Ti5Sn3 (P63/mcm, polycrystal, 1173 K): Measured solid solubility of Ta in Ti5Sn3 at 1173 K, with Ta mainly replacing Ti, in atomic percent of all atoms in the phase (a solubility limit, not an energy; quoted from Wang and co-workers, whose own 2014 abstract gives 5.9 at.%) | experimental | value 6.1 at.% Ta